Triiron aluminide (Fe3Al) is a metal (Eg = 0 eV). YV2Al20 is metallic, so its band gap is 0 eV. MoAl3 is metallic, so its band gap is 0 eV. The band gap of CuAlBr2Cl2 is around 4.39 eV. Silver aluminium diselenide (AgAlSe2)'s band gap is around 2.55 eV. V5Al8 is metallic, so its band gap is 0 eV.